According to lab measurements, SrI2O6 (P-1, 296 K) has a unit cell of 16.06 Å³ per atom.
According to lab measurements, Cs2NbCuSe4 (Fddd, 293 K) has a unit cell of a = 5.804 Å, b = 14.486 Å, c = 25.418 Å.